Energy gap
- Sr0.93La0.07TiO3: 3.15 eV
- PbCrO4: 2.3 eV
- Ag2CrO4: 1.8 eV
- Hg(CNO)2: 4.4 eV